iridium(IV) selenide
Band gap: 1.0 eV

lead selenate (PbSeO₄)
Band gap: 4.3 eV

Cu₃SbSe₃
Band gap: 0.95 eV

In0.8Ga1.2HgSe4
Band gap: 1.89 eV

Li0.2Na0.8AsSe2
Band gap: 1.57 eV

BaBiSe₃
Band gap: 0.9 eV